What is the band gap of Ga₄B₂O₉? It is about 4.46 eV. For CuGa0.3Al0.7O2, the band gap is about 2.1 eV. The accepted value for the band gap of Zn₃Ga₂Te₆ is 1.53 eV. AgGaO₂ (β) has a 2.18 eV band gap. GaP0.5As0.5 is a semiconductor whose band gap is about 2.03 eV. IGZO is known to have a band gap of approximately 3.5 eV. The valence and conduction bands of Er₃GaS₆ are separated by around 3.08 eV. MgGa₂Se₄ (I-4) has a 2.96 eV band gap. Consider GaInP₂, which has a band gap of about 1.9 eV. Zinc selenogallate (ZnGa₂Se₄) is known to have a band gap of 2.2 eV.